Table 7. Band gap of some solids
Material	E_g (eV)
Cs2ZnGe3S8	3.32
EuErCuS3	1.93
Ce3Br(SiS4)2	2.82
ZnS2	2.7